Table 5. Band gap of some solids
Material	E_g (eV)
GeO2 (rutile)	4.68
lithium platinate (Li2PtO3)	2.3
Ba2MgMoO6	2.7
SrBi2O6	1.93
yttrium gallium garnet (Y3Ga5O12)	6.6
BiOBr0.875I0.125	2.0